Ag4Ge has no band gap: it is a metal.

The accepted value for the band gap of Li2Ga2GeS6 is approximately 3.51 eV.

LaGe2 is a metal ($E_g$ = 0 eV).

The accepted value for the band gap of SrGeO3 (Pm-3m) is approximately 2.7 eV.